E_g(Bi(SbTe2)3) = 0.17 eV.

BiRhO3 is a semiconductor. Its band gap is about 1.3 eV.

BaZr0.9999Bi0.0001O3 (E_g = 4.9 eV) is a wide-gap material.

Cs3Bi0.8Sb1.2Br9 possesses a band gap of about 2.45 eV.

Another example is BiS2, with a band gap of around 1.1 eV.

How wide is the band gap in Bi2OS2? It's 0.99 eV.

The conduction band of BiSeI lies approximately 1.32 eV above its valence band.

Ba2Bi3 is a metal (E_g = 0 eV).

Cs3Sb1.7Bi0.3Cl9 (E_g = 2.85 eV) is a semiconductor.

For Cs2KBiCl6, the band gap is about 3.35 eV.